Values from experiment

BaCo1.78Ir0.22As2 (I4/mmm, 295 K) | lab-measured | unit cell a = 3.96 Å, c = 12.68 Å
Mn2Au5 (C2/m) | lab-measured | unit cell 16.7 Å³ per atom
Li2CoSnS4 (Pc, 296 K) | lab-measured | unit cell 21.1 Å³ per atom
AlCuH8C4Cl4 (Pc, 143 K) | lab-measured | unit cell 14.9 Å³ per atom
H11C5SNO5 (P212121, 173 K) | lab-measured | unit cell a = 6.54 Å, b = 10.96 Å, c = 11.61 Å, 9.1 Å³ per atom
LaTe2 (P4/nmm) | lab-measured | unit cell a = 4.56 Å, c = 9.18 Å, 31.7 Å³ per atom
CoH2Cl2O (Pnma, 298 K) | lab-measured | unit cell a = 8.83 Å, b = 3.54 Å, c = 11.3 Å, 14.7 Å³ per atom
TiPtGe (Pnma, powder) | lab-measured | unit cell a = 6.38 Å
Al5Mo (P321) | lab-measured | unit cell a = 4.93 Å, c = 43.98 Å, 15.4 Å³ per atom
Al3FeSiBO9 (Pnma) | lab-measured | unit cell a = 11.1 Å, b = 5.76 Å, c = 10.34 Å, 11.0 Å³ per atom
Li0.90Ag0.10GaSe2 (I-42d) | lab-measured | unit cell a = 5.87 Å, c = 10.74 Å
Mg0.978Al0.022B2 (P6/mmm) | lab-measured | unit cell a = 3.08 Å, c = 3.5 Å